KCaF₃
Band gap: 10.86 eV

Ca₃Fe₂Cl₂O₅
Band gap: 2.08 eV